Values from experiment

formula & method & unit cell \\
\hline
C12H16Cl4N2O6Pt (P-1, 173 K) & experiment & a = 6.955 Å, b = 8.519 Å, c = 8.979 Å \\
TiFe0.9Al0.1 (Pm-3m) & experiment & a = 2.997 Å \\
Ba2HfS4 (I4/mmm, powder) & experiment & a = 4.834 Å, c = 15.842 Å \\
Mo0.7W0.3 (Im-3m) & experiment & a = 3.153 Å \\
CsCoCl3 (P63/mmc) & experiment & a = 7.202 Å, c = 6.032 Å, 27.09 Å³ per atom \\
Mg1.04Cr1.96O4 (Fd-3m, 295 K) & experiment & a = 8.327 Å \\
LaB2Pt2C (I4/mmm) & experiment & c = 10.705 Å \\
RbNbSiO5 (P212121) & experiment & a = 7.296 Å, b = 10.295 Å, c = 20.166 Å, 15.78 Å³ per atom \\
Cd3SiO5 (P4/nmm) & experiment & a = 6.835 Å, c = 4.954 Å \\
CsSmS2 (P63/mmc) & experiment & a = 4.156 Å \\
InRe4C14I3O14 (C2/c) & experiment & 19.34 Å³ per atom \\
SbIrS (Pca21) & experiment & a = 6.025 Å, b = 6.025 Å, c = 6.025 Å, 18.23 Å³ per atom \\
Eu3Sb4S9 (Pnma) & experiment & a = 16.495 Å, b = 4.031 Å, c = 23.843 Å, 24.77 Å³ per atom \\
Ca0.3Sr0.7TiGeO5 (P21/c, 298 K) & experiment & a = 6.739 Å \\
Ti2MnNiO6 (R-3) & experiment & a = 5.085 Å, c = 14.019 Å \\
BiSnSbO6 (Fd-3m, powder, cubic pyrochlore, 295 K) & experiment & a = 10.235 Å \\